For CsTe₂O₆, the energy gap is 1.36 eV. The conduction band of CsZnPrTe₃ lies approximately 2.12 eV above its valence band. Cs₂BiAgCl₆ is characterized by an energy gap of 2.77 eV. The conduction band of Cs3Sb0.96Bi1.04Cl9 lies 2.83 eV above its valence band.